Measured properties

## Al(VS2)4 (F-43m, powder)
Lab-measured results
unit cell: a = 9.656 Å

## Na2Gd2Ti3O10 (I4/mmm, powder)
Lab-measured results
unit cell: a = 3.787 Å, c = 28.278 Å

## Ni0.1Co0.9Al2O4 (Fd-3m, nanostructure)
Lab-measured results
unit cell: a = 8.109 Å

## SiH11C4Cl (Pna21, 160 K)
Lab-measured results
unit cell: a = 13.878 Å, b = 6.386 Å, c = 8.4 Å, 10.95 Å³ per atom

## Rb3MnO3 (P21/c)
Lab-measured results
unit cell: a = 6.924 Å, b = 11.765 Å, c = 7.066 Å

## Ca2CoOsO6 (P21/c, powder, 300 K)
Lab-measured results
unit cell: a = 5.392 Å, b = 5.556 Å

## URuGa (P-62m)
Lab-measured results
unit cell: c = 3.836 Å

## Hf3Si3Ni2 (Cmcm)
Lab-measured results
unit cell: a = 3.831 Å, b = 9.862 Å, c = 13.003 Å, 15.35 Å³ per atom